Table 8. Bandgap of some solids
Material	Eg (eV)
Nb₅Ga₃	0
PdGa₅	0
CuGaS₂	2.43
Zn0.12Mn0.88Ga2Se4	2.65
GaMo₃	0
CaGaSi	0
YbGa₅Co	0
UIrGa	0
Cs₂Ga₂S₅	2.91
GaLa₃	0